Values from experiment

- Sn2OF5 (C2/m, 293 K): unit cell (experimental) 14.19 Å³ per atom
- KNdF4 (Fm-3m): unit cell (experimental) a = 5.872 Å
- WAl12 (Im-3, powder): unit cell (experimental) a = 7.58 Å
- Ta4Te9I4O (C2/c, 298 K): unit cell (experimental) 31.80 Å³ per atom
- C8H5BF3IO4 (P-1, 298 K): unit cell (experimental) 12.29 Å³ per atom
- BiSeI (Pnma, polycrystal): unit cell (experimental) c = 10.561 Å
- SiO2 (Cc): unit cell (experimental) a = 18.54 Å, b = 4.99 Å, c = 23.83 Å
- SrNdCuS3 (Pnma): unit cell (experimental) a = 11.066 Å, b = 4.089 Å, c = 11.463 Å
- Ba0.4Sr0.6MnO3 (P63/mmc, 4H hexagonal perovskite, 300 K): unit cell (experimental) a = 5.532 Å, c = 9.132 Å
- C9H8BrNO2 (P-1, 296 K): unit cell (experimental) 11.08 Å³ per atom
- NbCu3Te4 (P-43m, powder): unit cell (experimental) a = 5.922 Å
- Ti0.5Cr0.5B2 (P6/mmm): unit cell (experimental) a = 2.99 Å, c = 3.14 Å